Measured properties

formula & method & value [GPa per GPa] \\
\hline
SrClF (P4/nmm): Pressure derivative of the bulk modulus of SrFCl, dB/dP, under hydrostatic compression (not biaxial strain); positive means that the crystal stiffens as it is compressed & experiment & 5 \\
LiIO3 (P63): Slope of the bulk modulus with pressure, dB/dP (all-round compression, not biaxial strain), from room-temperature volumes up to 23 GPa with B0 = 39.2 GPa; positive means stiffening on compression & experiment & 3.787 \\